Table 6. Band gap of some solids
Material	$E_g$ (eV)
gadolinium copper oxide (Gd₂CuO₄)	1.41
CsHgGdSe₃	2.54
elemental gadolinium	0
CsZnGdTe₃	2.12
Gd₄Sb₃	0
Y₂GdSbO₇	2.44